The bandgap is 0 eV for LaCo2P2, 0 eV for Co2Si, 0 eV for CoGe, 0 eV for La(CoB)2, 0.77 eV for Co2Ge3Te3 and 0 eV for SrCo2Al9.